{"formula": "LiAlO2 (P41212)", "source": "lab-measured", "unit cell": "a = 5.17 Å, c = 6.295 Å, 10.52 Å³ per atom"}
{"formula": "Ru(CO)4 (Ibam, powder, 295 K)", "source": "lab-measured", "unit cell": "a = 7.06 Å"}
{"formula": "BaLu2Te4 (Pnma, 293 K)", "source": "lab-measured", "unit cell": "a = 13.536 Å, b = 4.385 Å, c = 15.936 Å, 33.78 Å³ per atom"}
{"formula": "C12H16Cl4N2O6Pd (P-1, 173 K)", "source": "lab-measured", "unit cell": "11.31 Å³ per atom"}
{"formula": "UBi (Fm-3m)", "source": "lab-measured", "unit cell": "a = 6.364 Å, 32.22 Å³ per atom"}
{"formula": "SnC2S2N2 (P-1)", "source": "lab-measured", "unit cell": "19.85 Å³ per atom"}
{"formula": "B (R-3m, alpha-rhombohedral, hexagonal setting, 90 K)", "source": "lab-measured", "unit cell": "a = 4.909 Å, c = 12.57 Å"}
{"formula": "Sr2BN2F (Pnma)", "source": "lab-measured", "unit cell": "b = 3.904 Å"}